Experimental results

When YbPt2 (Fd-3m) is measured, the unit cell is a = 7.381 Å, 16.75 Å³ per atom.
Researchers measured PbI2 (P-3m1) and found that its unit cell is a = 4.555 Å, c = 6.977 Å, 41.79 Å³ per atom.
Researchers measured C3H4O4N8 (P-1, 293 K) and found that its unit cell is 10.85 Å³ per atom.
When NaBa4(BN2)3 (Im-3m) is measured, the unit cell is a = 7.917 Å.